As measured, (Al0.17Ga0.83)2O3 (C2/m, beta, monoclinic, XPS energy-loss onset) is found to have a band gap of 5.0 eV.
As measured, CdCl2 (R-3m, near-normal-incidence reflectance) is found to have a band gap of 6.4 eV.
As measured, Cu3N (Pm-3m, film, optical band gap) is found to have a band gap of 1.2 eV.
MnGa2S4 (I-4, spectroscopic ellipsometry, in the basal plane) was studied experimentally, and its band gap equals 3.5 eV.